Bi1.5Sb0.5Te1.7Se1.3 is known to have a bandgap of 0.24 eV.

Cu3SbSe3 is a semiconductor whose bandgap is 0.95 eV.

The bandgap of Sr3AlSb3 is approximately 0.7 eV.

The bandgap in Cs3Bi1.2Sb0.8Br9 amounts to 2.47 eV.

What is the bandgap of La2Sb? It has none, as it is a metal.

Sn2SbS1.5Se0.5I3's bandgap is around 1.55 eV.